The band gap is 1.87 eV for Cd2P3Cl, 2.57 eV for Pb2P2S6, 0.34 eV for CoP2, 2.09 eV for Cs6Sn2Se4(PSe5)2, 0.17 eV for As0.72P0.28 and 2.58 eV for Rb2CdP2Se6.